The band gap of MnNb3S6 is 0 eV, as it is metallic. The band gap is 2.0 eV in SiSn2S4, against 0.4 eV in TlBiS2. Cu2FeSnS4 possesses a band gap of 1.5 eV. For KSbS2, the band gap is 1.67 eV. BaHf0.365Zr0.635S3 possesses a band gap of 1.89 eV. Cu2MgSn3S8's band gap is 1.65 eV. The band gap of BaCu3GaS4 is approximately 2.2 eV. Nd2S3 exhibits a band gap of 2.65 eV. With a band gap of about 1.38 eV, In2FeS4 is a semiconductor.